Experimental results

KNO3 (R3m, 403 K): Spontaneous polarisation of ferroelectric KNO3 (phase III) at 130 °C, which stays almost constant at this value under hydrostatic pressure (measurements reached 3000 kg/cm2, about 0.29 GPa) | measured | value 10.4 uC/cm2